TlGaSn₂Se₆ and ZnGa₂GeN₄ have bandgaps of 1.86 and 3.02 eV, respectively. UNi₂Ga is a metal ($E_g$ = 0 eV). The bandgap of UPtGa is 0 eV, as it is metallic.